Gap
- Sr5Ta4O15: 4.75 eV
- Ta2Se: 0 eV
- tantalum trialuminide: 0 eV
- rubidium lanthanum tantalate: 3.88 eV